| composition | bulk modulus [GPa], measured |
|---|---|
| V0.9375Co0.0625 (Im-3m) | 173 |
| FePO4 (Cmcm, powder) | 104 |
| GaSe (P-6m2, give or take 2, by compression) | 34 |
| PbBiO2Cl (I4/mmm, powder, tetragonal Sillen X, 300 K) | 56 |
| ZnMn2O4 (I41/amd, powder) | 197 |
| In (I4/mmm, powder) | 41.8 |
| Mg0.44Fe0.56O (Fm-3m) | 155.8 |
| CaF2 (Pnma, powder) | 74 |
| MnHO2 (P21/c, powder) | 86 |
| B12P2 (R-3m, powder, rhombohedral, alpha-boron related, 300 K) | 192 |
| Eu2O3 (C2/m, give or take 9, by x-ray diffraction under pressure) | 159 |
| Co3Mo3C0.62N0.38 (Fd-3m, powder, cubic eta-carbide structure, 300 K) | 353 |
| ZnSe (F-43m, polycrystal) | 64.9 |
| MnCr2O4 (Fd-3m, powder, 300 K) | 212 |
| FeF2 (P42/mnm) | 100 |
| Al3Sc (Pm-3m, L12 ordered cubic, 298 K) | 91.5 |